Bismuth silicon oxide (Bi12SiO20)'s band gap is 3.25 eV.

How wide is the band gap in bismuth(I) bromide? It's 0.22 eV.

For Cs3Bi1.2Sb0.8Br9, E_g = 2.47 eV.

The band gap is 4.0 eV in strontium bismuth tantalum oxide (SrBi2Ta2O9), against 2.3 eV in KBiP2S6.

CBTi is characterized by a band gap of around 3.36 eV.